The accepted value for the band gap of AgAl0.2Ga0.8O2 is about 2.31 eV.

Ta3Al is a metal (E_g = 0 eV).

The band gap of CeAl2Ga2 is 0 eV, as it is metallic.

Cu4Al3 is metallic, so its band gap is 0 eV.